LiAg3(RuO3)2 has a 0.1 eV band gap.

For Li6PS5I, the band gap is 3.91 eV.